Table 2. Band gap of some solids
Material	Eg (eV)
Lu0.5Ho0.5VO4	3.68
Te2V2O9	2.0
Ti0.995V0.005O2	3.21
PbVO3Cl	2.25
Cs2NaVCl6	2.64
YVSe2O8	2.7